Ag3AuTe2 is a semiconductor whose band gap is around 0.58 eV. CaAuIn2 is metallic, so its band gap is 0 eV. Rb2Au2Cd2S4 is a semiconductor whose band gap is 2.81 eV. EuAuAs has a band gap of 0 eV. It is a metal. The band gap of AlAu4 is 0 eV, as it is metallic. YGeAu has no band gap: it is a metal.